formula	value (experimental) [at.% Ni]
Mn3Si (Fm-3m, 1173 K): Approximate solubility limit of Ni in the Mn3Si phase at 900 °C: the greatest Ni content at which the Mn3Si structure is kept, in alloys annealed for 30 days. The Ni is described as replacing Mn, not Si	5.5
Mn3Ge (I4/mmm, film, 48 nm): Ni content at which the measured saturation magnetisation of tetragonal Mn3Ge, falling linearly as Ni replaces Mn, extrapolates to zero (approximate; films measured from Mn2.94Ge to about Mn2.71Ni0.32Ge, soft impurity signal removed)	15
Ru (P63/mmc): Equilibrium solubility limit of Ni in hcp Ru at 600 degC: the largest share of Ru atoms that Ni can replace before the Ni-rich fcc phase separates	7.2